Na2Nb4O11 (Eg = 3.6 eV) is a wide-gap material.

For NdGaO3, Eg = 3.8 eV.

The conduction band of RbSc(SeO3)2 lies around 4.9 eV above its valence band.

For NiCr2O4, Eg = 1.8 eV.

Zn2Te3O8 possesses a forbidden gap of 3.75 eV.

What is the forbidden gap of PbCrO4? It is around 2.3 eV.